As measured, LiGa2Rh (Fm-3m, polycrystal, calorimetric) is found to have a Debye temperature of 320 K. Ta1.08Ru0.92 (P4/mmm, calorimetric) was studied experimentally, and its Debye temperature equals 320 K. As measured, Pd (Fm-3m, elastic) is found to have a Debye temperature of 275 K. As measured, SrGe3 (I4/mmm, polycrystal, calorimetric) is found to have a Debye temperature of 287 K. As measured, KF (Fm-3m, from elastic constants at 4.2 K) is found to have a Debye temperature of 336 K. ReO3 (Pm-3m, cubic ReO3 type, calorimetric) was studied experimentally, and its Debye temperature equals 327 K. As measured, Re7Nb3 (I-43m, cubic alpha-Mn structure, calorimetric) is found to have a Debye temperature of 293.9 K. As measured, LaRhSb (Pnma, orthorhombic TiNiSi-type, calorimetric) is found to have a Debye temperature of 252 K. YTe3 (Cmcm, in the charge-density-wave state, from the low-temperature heat capacity, on a single crystal) was studied experimentally, and its Debye temperature equals 184 K. SrCu2GeSe4 (Ama2, polycrystal, calorimetric) was studied experimentally, and its Debye temperature equals 240 K. Ta4CoSi (P4/mcc, polycrystal, calorimetric) was studied experimentally, and its Debye temperature equals 346 K. LaOs4As12 (Im-3, filled skutterudite, body-centred cubic, calorimetric) was studied experimentally, and its Debye temperature equals 377 K. As measured, Ca3Ir4Ge4 (I-43m, polycrystal, calorimetric) is found to have a Debye temperature of 235 K. SrY2O4 (Pnma, polycrystal, 99% dense, elastic) was studied experimentally, and its Debye temperature equals 471 K. AuGa2 (Fm-3m, calorimetric) was studied experimentally, and its Debye temperature equals 192 K. As measured, ThIr (Cmcm, orthorhombic, calorimetric) is found to have a Debye temperature of 176.6 K. As measured, Ta (Im-3m, polycrystal, calorimetric) is found to have a Debye temperature of 256 K. As measured, La2Ni7 (P63/mmc, hexagonal Ce2Ni7 type, calorimetric) is found to have a Debye temperature of 280 K. As measured, Re7B3 (P63mc, hexagonal non-centrosymmetric P63mc, calorimetric) is found to have a Debye temperature of 359 K. As measured, MnB4 (P21/c, monoclinic, calorimetric) is found to have a Debye temperature of 1095 K. As measured, LaSrNiO4 (I4/mmm, ceramic, tetragonal K2NiF4 type, calorimetric) is found to have a Debye temperature of 405 K. As measured, Be2SiO4 (R-3, elastic) is found to have a Debye temperature of 933 K. Al2Mo3C (P4132, from the low-temperature heat capacity, on a polycrystal) was studied experimentally, and its Debye temperature equals 338 K.